Experiment gives Mg2B2O5 (P21/c, 293 K) a unit cell of 9.51 Å³ per atom.
Experiments find that Ba3Zr2S7 (I4/mmm, 295 K) has a unit cell of a = 4.998 Å, c = 25.502 Å.
Experiments find that RbTb2Ag3Te5 (Cmcm, 293 K) has a unit cell of a = 4.529 Å, b = 16.061 Å, c = 18.32 Å, 30.29 Å³ per atom.
Experiments find that LaHg (Pm-3m) has a unit cell of a = 3.837 Å, 28.25 Å³ per atom.
Experiments find that Pr (P63/mmc) has a unit cell of a = 3.672 Å, c = 11.835 Å, 34.56 Å³ per atom.
Experiments find that AlPO4 (P3121) has a unit cell of a = 4.941 Å, c = 10.95 Å, 12.86 Å³ per atom.
Experiment gives Tb3Al1.5Ga3.5O12 (Ia-3d) a unit cell of a = 12.25 Å.
Experiments find that N2H16CdC6O11 (C2/c, 293 K) has a unit cell of 9.24 Å³ per atom.
Experiment gives Cs2NaAl3F12 (R-3m) a unit cell of a = 7.024 Å, c = 18.246 Å, 14.44 Å³ per atom.
Experiment gives LaB4ClO8 (Cc, 296 K) a unit cell of 12.35 Å³ per atom.
Experiment gives NaPt2 (Fd-3m) a unit cell of a = 7.482 Å, 17.45 Å³ per atom.
Experiments find that AlAsO4 (P3121) has a unit cell of a = 5.03 Å, c = 11.234 Å, 13.68 Å³ per atom.
Experiment gives HgPd (P4/mmm) a unit cell of a = 3.021 Å, c = 3.707 Å, 16.91 Å³ per atom.
Experiments find that TlB5O8 (Pbca) has a unit cell of a = 7.557 Å, b = 11.925 Å, c = 14.734 Å, 11.86 Å³ per atom.
Experiments find that Ag3SI (R3) has a unit cell of a = 6.883 Å, c = 8.43 Å, 23.06 Å³ per atom.
Experiment gives KO3 (I4/mcm, 248 K) a unit cell of a = 8.648 Å.
Experiments find that H12C6NClO2 (P212121, 173 K) has a unit cell of a = 7.02 Å, b = 7.452 Å, c = 15.213 Å, 9.04 Å³ per atom.
Experiments find that Sn (I41/amd) has a unit cell of a = 5.832 Å, c = 3.181 Å.
Experiment gives CrN (Fm-3m) a unit cell of a = 4.148 Å, 8.92 Å³ per atom.
Experiments find that CaZn(SiO3)2 (C2/c) has a unit cell of a = 9.796 Å, b = 8.978 Å, c = 5.251 Å.
Experiments find that NaC6O3N3H4S (P21/c, 193 K) has a unit cell of 12.19 Å³ per atom.
Experiments find that C5H8O4N4 (Cc, 100 K) has a unit cell of 9.37 Å³ per atom.
Experiment gives TaC (Fm-3m, powder, rock salt, 300 K) a unit cell of a = 4.456 Å.
Experiments find that Ba2TmTaO6 (Fm-3m) has a unit cell of a = 8.406 Å.